| Crystal | Band gap (eV) |
|---|---|
| CsCdTmTe3 | 2.01 |
| LaTmS3 | 1.6 |
| TmIn3 | 0 |
| UPd2Sn | 0 |
| Hg3Te2UCl6 | 2.6 |
| uranium dibismuthide (UBi2) | 0 |